Measured properties

C (P63/mmc, few layer, 2 layers, Bernal (AB) stacked bilayer): G peak shift per percent equibiaxial strain (strain, not pressure, coefficient) by measurement -> value -57.2 cm-1/%